Zirconium pentatelluride (ZrTe5) has a 0.07 eV energy gap. The energy gap of Zr2.86N3.52O0.48 is around 1.75 eV.